What is the bandgap of CeRhSn₂? It has none, as it is a metal.

Cs2NaY0.997Ce0.003Br6 is known to have a bandgap of 6.16 eV.